- KBF4 (Pnma, powder, along c, 293 to 548 K): linear thermal expansion coefficient (experimental) 54 10⁻⁶/K
- Ti5Si3C0.85 (P63/mcm, in the basal plane, 298 to 873 K): linear thermal expansion coefficient (experimental) 9.4 10⁻⁶/K
- P (Cmce, powder, along a, 300 to 706 K): linear thermal expansion coefficient (experimental) 6.4 10⁻⁶/K
- Zr2SeC (P63/mmc, polycrystal, in the basal plane, 295 to 873 K): linear thermal expansion coefficient (experimental) 9.4 10⁻⁶/K
- UNiGeH (P63/mmc, powder, along c, 300 K): linear thermal expansion coefficient (experimental) 24 10⁻⁶/K
- Mn2Sb0.93Bi0.07 (P4/nmm, tetragonal Cu2Sb-type, in the basal plane, 300 K): linear thermal expansion coefficient (experimental) 23 10⁻⁶/K
- Al0.68Sc0.32N (P63mc, in the basal plane, 298 to 673 K): linear thermal expansion coefficient (experimental) 4.8 10⁻⁶/K
- PbWO4 (I41/a, in the basal plane, 298 to 1173 K): linear thermal expansion coefficient (experimental) 13 10⁻⁶/K
- ZrSiO4 (I41/amd, in the basal plane, 304 to 1158 K): linear thermal expansion coefficient (experimental) 3 10⁻⁶/K
- Al0.86Sc0.14N (P63mc, in the basal plane, 298 to 673 K): linear thermal expansion coefficient (experimental) 4.7 10⁻⁶/K
- RbBr (Fm-3m, 295 K): linear thermal expansion coefficient (experimental) 39 10⁻⁶/K
- Cd0.906Mg0.094 (P63/mmc, in the basal plane, 299 to 570 K): linear thermal expansion coefficient (experimental) 35 10⁻⁶/K
- B13N2 (R-3m, powder, rhombohedral, boron carbide type, 298 to 1273 K): linear thermal expansion coefficient (experimental) 7.1 10⁻⁶/K
- GaAs (F-43m, 295 K): linear thermal expansion coefficient (experimental) 5.7 10⁻⁶/K
- AlHO2 (Pnma, along a, 300 K): linear thermal expansion coefficient (experimental) 8.3 10⁻⁶/K
- Ti3AlC2 (P63/mmc, powder, in the basal plane, 298 to 1073 K): linear thermal expansion coefficient (experimental) 8.3 10⁻⁶/K
- Ca0.997Sr0.003CO3 (Pnma, 300 to 586 K): linear thermal expansion coefficient (experimental) 23 10⁻⁶/K
- Fe0.70Mn0.30 (Fm-3m, 295 K): linear thermal expansion coefficient (experimental) 10 10⁻⁶/K
- ThC (Fm-3m, 295 to 1173 K): linear thermal expansion coefficient (experimental) 6.5 10⁻⁶/K
- GdScO3 (Pnma, orthorhombic perovskite, 298 to 1273 K): linear thermal expansion coefficient (experimental) 10 10⁻⁶/K
- CrFeCoNi (Fm-3m, 300 K): linear thermal expansion coefficient (experimental) 14 10⁻⁶/K
- AlAs (F-43m, 300 K): linear thermal expansion coefficient (experimental) 4.3 10⁻⁶/K